Ag2GeTe3's band gap is about 0.25 eV. Another example is Bi0.3Sb1.7Te3, with a band gap of about 0.2 eV. Li2ZrTeO6 exhibits a band gap of 4.06 eV. The accepted value for the band gap of CuTe2Cl is around 1.2 eV. Na2Te3Mo3O16 is a semiconductor with a band gap of 2.95 eV. Consider AuTeI, which has a band gap of approximately 0.9 eV. The valence and conduction bands of Bi2TeO5 are separated by around 3.21 eV. The band gap of Pd1.25Te2 is 0 eV, as it is metallic. The conduction band of iron ditelluride (FeTe2) lies 0.92 eV above its valence band. What is the band gap of neodymium ditelluride (NdTe2)? It is approximately 0.48 eV.